formula & method & unit cell \\
\hline
Pt5Se4 (P21/c) & experiment & a = 6.584 Å, b = 4.602 Å, c = 11.1 Å \\
LaPb6ClO7 (C2/m, 293 K) & experiment & 20.70 Å³ per atom \\
Cs2H2PtC4N4O (P61) & experiment & a = 9.709 Å, c = 19.343 Å, 18.80 Å³ per atom \\
C5H5NO3S (P21/c, 298 K) & experiment & b = 15.583 Å \\
Mg2Sn0.99Ge0.01O4 (Fd-3m) & experiment & a = 8.638 Å \\
UO3 (Fddd) & experiment & a = 9.705 Å, b = 9.787 Å, c = 19.932 Å \\
H4C3S2O (P21/c, 110 K) & experiment & 11.83 Å³ per atom \\
CeZn11 (I41/amd, 293 K) & experiment & a = 10.659 Å, c = 6.863 Å, 16.24 Å³ per atom \\
H10C4NClO (P-1) & experiment & 9.23 Å³ per atom \\
Ru7B3 (P63mc, hexagonal Ru7B3) & experiment & a = 7.467 Å, c = 4.713 Å \\
LiTi2O4 (Fd-3m) & experiment & a = 8.391 Å, 10.55 Å³ per atom \\
C4H8O5N2 (Pnma, 230 K) & experiment & a = 12.759 Å, b = 6.174 Å, c = 8.883 Å, 9.21 Å³ per atom \\
Ca5B3O9F (Cm) & experiment & a = 8.129 Å, b = 16.051 Å, c = 3.539 Å \\
BaPrCuS3 (Pnma, powder) & experiment & c = 13.428 Å \\
Ta5B6 (Cmmm) & experiment & a = 3.139 Å, b = 22.602 Å, c = 3.289 Å, 10.61 Å³ per atom \\
LaCuSeO (P4/nmm) & experiment & a = 4.067 Å, c = 8.801 Å \\
La3Se4 (I-43d) & experiment & a = 9.048 Å, 26.45 Å³ per atom \\
LaVO3 (Pm-3m) & experiment & a = 3.91 Å, 11.96 Å³ per atom \\
MnPtGe (P-62c, powder) & experiment & c = 6.837 Å \\
ZnH5C2Cl (Pbca, 140 K) & experiment & a = 5.932 Å, b = 21.843 Å, c = 6.38 Å, 11.48 Å³ per atom \\
BaDy2CoO5 (Immm) & experiment & a = 3.755 Å, b = 5.798 Å, c = 11.514 Å \\
Gd3FeGaS7 (P63, powder) & experiment & a = 9.652 Å \\
Dy4NiMg (F-43m) & experiment & a = 13.551 Å \\
Cu2Si2Pb7S4O26 (C2/m) & experiment & 13.41 Å³ per atom \\
C14H10Al2Cl4O4 (P-1, 100 K) & experiment & a = 7.189 Å, b = 8.683 Å, c = 8.918 Å \\
Ba4Si20Au3 (Pm-3n) & experiment & a = 10.422 Å, 20.96 Å³ per atom \\
Nb3Si (Pm-3n) & experiment & a = 5.091 Å \\
CoFe2O4 (Fd-3m, nanostructure, 295 K) & experiment & a = 8.377 Å \\
Y3Fe5O12 (Ia-3d, powder, cubic garnet) & experiment & a = 12.375 Å \\
AgBiP2S6 (P-1, 293 K) & experiment & 21.67 Å³ per atom \\
LaPdIn (P-62m, powder, hexagonal ZrNiAl-type, 300 K) & experiment & a = 7.738 Å, c = 4.144 Å \\
Ge0.995Mo0.005Te (R3m, 295 K) & experiment & a = 4.164 Å, c = 10.67 Å \\